Band gap
- Cu0.665Ga0.635Ge0.36S2: 2.28 eV
- GeNb₂: 0 eV
- BaCdGeS₄: 2.58 eV
- CoGeTe: 0.6 eV
- Ge₃Bi₂Te₆: 0.24 eV
- KSmGeSe₄: 2.2 eV
- germanium diselenide: 2.5 eV
- Cr₃Ge: 0 eV
- GeS0.63Se0.37: 1.42 eV
- dimagnesium cobalt pentahydride (Mg₂CoH₅): 2.0 eV